Table 1. Forbidden gap of some solids
Material	E_g (eV)
NiSbS	0
HoNi2B2C	0
FeNiSb6	0.16
CsNiI3	1.47